How wide is the band gap in NbS₂Cl₂? It's 1.89 eV. SnS0.4Se1.6 is characterized by a band gap of 1.41 eV. For Ti₃S, the band gap is zero. It takes 0.27 eV to lift an electron across the band gap of NiS₂. The valence and conduction bands of Cu₂MgSnS₄ are separated by 1.6 eV. Another example is Sr₂ScO₃CuS, with a band gap of 3.17 eV. For RbZnAgS₂, the band gap is about 2.05 eV. Ag₃AsS₃ is a semiconductor whose band gap is about 2.0 eV. The conduction band of CaIn₂S₄ lies 1.98 eV above its valence band. The valence and conduction bands of CuY₃GeS₇ are separated by approximately 2.12 eV.